The energy gap is 1.6 eV for BaGe7P12, 2.57 eV for PbGeS3, 2.3 eV for Li2In2GeSe6 and 2.1 eV for Tl4GeS4.